The forbidden gap is 3.84 eV for Sr₂TaInO₆, 2.96 eV for Sr₂V₂Se₃O₁₃, 2.29 eV for Sr₂InO₃CuS, 4.0 eV for La₂NiO₄, 3.8 eV for U₃F₁₂(H₂O) and 1.8 eV for Co₂O₃.